Band gap
- Cr2S3: 0.9 eV
- RbBiGeS4: 2.23 eV
- Ce2S3: 2.0 eV
- SnS1.76Se0.24: 1.95 eV
- Ba3In2O5Cu2S1.5Se0.5: 1.65 eV
- K3Sm(AsS4)2: 2.2 eV
- CsAgTeS3: 2.4 eV
- SrScCuS3: 2.24 eV
- Mo6S3Br6: 1.64 eV
- Sr2ZnGe2OS6: 3.3 eV